Cu3TaS4
Band gap: 2.75 eV

Na4SnS4
Band gap: 3.25 eV

PdS
Band gap: 1.6 eV

Li2Ga2GeS6
Band gap: 3.51 eV

OsAsS
Band gap: 1.3 eV

Ta2NiS5
Band gap: 0.27 eV